The band gap is 4.3 eV in Te₂P₂O₉, against 0.45 eV in Mn₂O₃.

Ag₂Mo₂O₇ has a band gap of around 2.63 eV.

The band gap of C₂₂H₂₂N₂O₂S₂ is 2.73 eV.